Values from experiment

formula	Poisson's ratio (lab-measured)
CO2 (Pa-3, 80 K)	0.26
KI (Fm-3m)	0.29
Ba0.92Ni4Sb6.7Sn5.3 (Im-3, 99% dense, 295 K)	0.27
TiO2 (P42/mnm)	0.28
RbBr (Fm-3m, 298.15 K)	0.27
BaO (Fm-3m)	0.3
Cu3SbSe4 (I-42m, polycrystal, 96.6% dense, 295 K)	0.3
Lu (P63/mmc, polycrystal, 295 K)	0.26